Experimental results

[measured] Fe (Im-3m, 1428 K): Elastic constant C11 of iron after the change from bcc to fcc (gamma), at 1428 K and ambient pressure; the value for the fcc phase itself, not a difference: value = 1.54 Mbar